Ni3N is a metal, with no band gap. C8H22N2OBi2I8 has a band gap of 1.91 eV. Take the band gap of Ca3N2 to be 1.55 eV. Nb4N3 is a metallic conductor, and has no band gap. Take the band gap of MnSiN2 to be 3.5 eV. C22H22N2O2S2 is a semiconductor whose band gap is approximately 2.73 eV.